The gap is 2.6 eV for CrVO4, 3.1 eV for Bi12TiO20, 2.8 eV for In2O3, 4.88 eV for (Al0.11Ga0.89)2O3, 1.1 eV for LaMnO3, 3.5 eV for ZnSnO3, 4.6 eV for Ge0.969Ga0.026Mo0.005O2, 3.0 eV for Pb2Ti4O9F2, 5.3 eV for InBO3 and 3.22 eV for ZnMoO4.